| Material | Band gap (eV) |
|---|---|
| copper gallium telluride | 1.23 |
| Ga2Mo2C | 0 |